| Crystal | E_g (eV) |
|---|---|
| Gd₂Cl₃ | 0.85 |
| CsZnGdTe₃ | 2.12 |
| Cu₃GdS₃ | 1.62 |
| PbGd₂Te₄ | 0.46 |
| GdSi₂ | 0 |
| CaGdAlO₄ | 4.5 |
| Gd₃Ga₃Al₂O₁₂ | 5.96 |
| Gd₂SiO₅ | 5.95 |
| GdV₂BiO₈ | 2.6 |
| GdBrH₂ | 2.66 |